Values from experiment

formula & method & value [nm] \\
\hline
KTaO3 (Pm-3m, powder): Sr–O bond length of Sr on the Ta site (SrO6 octahedra) in Sr-doped KTaO3 particles, by EXAFS. It is an absolute length, not a change. Sr also occupies K sites in the same particles, with a longer Sr–O length of 0.27 nm & experiment & 0.24 \\
LiTaO3 (R3c): Wavelength of the broad in-gap absorption band attributed to electron transfer from the Fe2+ dopant to Ta5+ in near-stoichiometric LiTaO3 doped with Fe (Fe/Ta 120 to 650 ppm by weight) and co-doped with 0.7 to 0.9 mol% Mg & experiment & 425 \\
ZrO2 (P42/nmc, film): Wavelength of the room-temperature emission peak assigned to the O vacancy's in-gap level in undoped tetragonal ZrO2, under 325 nm excitation & experiment & 410 \\